The conduction band of lead chloride lies about 4.88 eV above its valence band. What is the energy gap of C5H6ClN3O2? It is 2.87 eV. Take the energy gap of Cd2P3Cl to be around 1.87 eV. The accepted value for the energy gap of chromic chloride is 3.0 eV. The energy gap of CuAlBr2Cl2 is around 4.39 eV. How wide is the energy gap in CuAlBr3Cl? It's 4.39 eV. Consider rubidium germanium trichloride, which has an energy gap of approximately 3.9 eV. Cd3PCl3 has a 2.7 eV energy gap. Mercury dichloride (HgCl2) is a wide-gap material. Its energy gap is 4.4 eV. PbBiO2Cl has an energy gap of 2.55 eV.